The band gap is 1.55 eV for Ba2BiInS5, 3.26 eV for Zn3GaInS6, 1.86 eV for SrLaCuS3, 1.55 eV for Cu2BaSnSe3S, 1.7 eV for KHfCuS3, 2.84 eV for Ga2S3, 1.89 eV for NbS2Cl2, 1.0 eV for MnSb2S4, 0.33 eV for PbS0.5Se0.5 and 0.32 eV for PbTe0.55Se0.35S0.1.